Laboratory data

[measured] KF (Fm-3m, 300 K): thermal conductivity = 6.4 W/(m K)
[measured] KTaO3 (Pm-3m, 300 K): thermal conductivity = 13 W/(m K)
[measured] As (Cmce, nanostructure, 124 nm, along a, 350 K): thermal conductivity = 5 W/(m K)
[measured] CoP3 (Im-3, polycrystal, 97.5% dense, 295 K): thermal conductivity = 26 W/(m K)
[measured] Ca5Al2Sb6 (Pbam, polycrystal, subtracted, 305 K): thermal conductivity = 1.5 W/(m K)
[measured] ZnGeP2 (I-42d, in the basal plane, 300 K): thermal conductivity = 35 W/(m K)
[measured] TiO2 (P42/mnm, in the basal plane, 295 K): thermal conductivity = 6.5 W/(m K)
[measured] Pb0.7Sn0.3Se (Fm-3m, subtracted, 295 K): thermal conductivity = 0.84 W/(m K)
[measured] CdSe (P63mc, polycrystal, subtracted, 295 K): thermal conductivity = 7.2 W/(m K)
[measured] CrSi2 (P6222, in the basal plane, subtracted, 300 K): thermal conductivity = 10 W/(m K)
[measured] Pb0.5Sn0.5Te0.3Se0.7 (Fm-3m, subtracted, 295 K): thermal conductivity = 0.58 W/(m K)
[measured] HfCoSb (F-43m, less the electrons' share): thermal conductivity = 12 W/(m K)
[measured] Pb0.8Sn0.2S (Pnma, 95% dense, subtracted, 295 K): thermal conductivity = 0.66 W/(m K)
[measured] SnSe (Pnma, along b, 300 K): thermal conductivity = 2.3 W/(m K)
[measured] Y2SiO5 (C2/c, 295 K): thermal conductivity = 4.4 W/(m K)
[measured] CaCO3 (R-3c, 313 K): thermal conductivity = 3.2 W/(m K)